The gap of Zr0.2Ti0.8S3 is 1.19 eV.

Pd2ZrAl is metallic, so its gap is 0 eV.

What is the gap of zirconium monosilicide (ZrSi)? It has none, as it is a metal.

The valence and conduction bands of Li0.02Mg0.99Zr0.99N2 are separated by about 2.0 eV.

Ba3Zr2S7 is known to have a gap of approximately 1.28 eV.

For Pd2ZrIn, the gap is zero.